Cs₂TiAg₂S₄ exhibits a bandgap of around 2.44 eV.

CsAgSe₄'s bandgap is approximately 1.63 eV.